Cs₂MgSn₃Se₈
Gap: 1.92 eV

K₂Ag₂SnS₄
Gap: 2.66 eV

Ga₄SnS₇
Gap: 3.1 eV

Ge0.825Sn0.175
Gap: 0.38 eV